| Compound | Band gap (eV) |
|---|---|
| CaGe3 | 0 |
| RbGeCl3 | 3.9 |
| V11Ge8 | 0 |
| GeS0.46Se0.54 | 1.36 |
| MnFeCoGe | 0 |
| Ca2GeGa2S6O | 3.15 |